Table 3. Band gap of some solids
Material	E_g (eV)
ZrCo₂Zn₂₀	0
CoGe	0